Experiments find that V2.976Ga1.024 (Im-3m) has a unit cell of a = 3.043 Å. Experiments find that Ba3Si4 (P42/mnm) has a unit cell of a = 8.523 Å, c = 11.832 Å. Experiments find that NaNiO2 (C2/m, powder) has a unit cell of a = 5.321 Å, b = 2.844 Å, c = 5.582 Å. Experiment gives YbMg2Bi2 (P-3m1, powder, trigonal CaAl2Si2-type, 300 K) a unit cell of a = 4.726 Å, c = 7.645 Å. Experiments find that C8H10BrNO (P-1, 295 K) has a unit cell of 10.09 Å³ per atom. Experiments find that In0.75179Pb0.24821 (I4/mmm, 78 K) has a unit cell of c = 4.492 Å. Experiment gives Ce2Rh2Ga (C2/c, monoclinic Pr2Co2Al-type, C2/c setting, 300 K) a unit cell of a = 10.09 Å, b = 5.604 Å, c = 7.815 Å. Experiments find that TaAl3 (I4/mmm) has a unit cell of a = 3.841 Å, c = 8.54 Å. Experiment gives CaNiH3 (Pm-3m, powder) a unit cell of a = 3.553 Å. Experiments find that H13PbC6N3Cl4 (P21/c, 298 K) has a unit cell of 12.22 Å³ per atom. Experiments find that SrLiBS3 (Pnma) has a unit cell of a = 7.557 Å, b = 9.083 Å, c = 7.049 Å, 20.16 Å³ per atom. Experiments find that Rh2O3 (R-3c, powder) has a unit cell of a = 5.13 Å, c = 13.85 Å. Experiment gives P2W9O31 (P-1, 293 K) a unit cell of 13.50 Å³ per atom. Experiment gives EuDy2O4 (Pnma, powder) a unit cell of a = 10.067 Å. Experiments find that BaB2H14N2 (Pnc2, 248 K) has a unit cell of a = 6.778 Å, b = 6.718 Å, c = 8.699 Å, 10.42 Å³ per atom. Experiments find that Er2Ni3B6 (Cmmm) has a unit cell of a = 7.701 Å, b = 8.632 Å, c = 3.462 Å.